Fe₂SiSe₄
Forbidden gap: 0.66 eV

C₄H₁₉Cs₁₉Hg₇N₄Se₁₉
Forbidden gap: 2.1 eV

CdSe0.4Te0.6
Forbidden gap: 1.4 eV

CuInGeSe₄
Forbidden gap: 1.26 eV

zirconium diselenide (ZrSe₂)
Forbidden gap: 1.2 eV

CZGSe (Cu₂ZnGeSe₄)
Forbidden gap: 1.63 eV

lanthanum sesquiselenide (La₂Se₃)
Forbidden gap: 2.3 eV

titanium(IV) selenide
Forbidden gap: 0.08 eV

Cs₂SnAs₂Se₉
Forbidden gap: 1.45 eV

Cu₂BaSnSe₄
Forbidden gap: 1.72 eV